The band gap is 4.95 eV in NaH3(SeO3)2, against 2.0 eV in Mg2CoH5.

C14H8S2 is a wide-gap material. Its band gap is approximately 3.25 eV.

C4H19Cs19Hg7N4Se19 is a semiconductor. Its band gap is 2.1 eV.

La(OH)SO4 ($E_g$ = 5.18 eV) is an insulator.

The band gap of Ca5Bi2(NH)2 (0.94 eV) is narrower than that of LaH3 (1.87 eV).

Ba1.812H2.618Br is known to have a band gap of 3.1 eV.

For NH4Be2BO3F2, $E_g$ = 8.12 eV.

With a band gap of about 6.53 eV, NH4Zn2BO3Cl2 is an insulator.